Some typical values of the band gap are 1.15 eV for Ba0.35Sr0.65Si2, 1.6 eV for Sr(ZnN)2, 0.63 eV for SrAlSiH, 0 eV for SrRu2As2, 0 eV for Rh2Sr, 1.8 eV for SrNbO2N, 1.3 eV for SrP2, 3.43 eV for SrBi2Nb2O9, 0 eV for SrPt3P and 2.4 eV for Sr3Sc2Ag2Se2O5.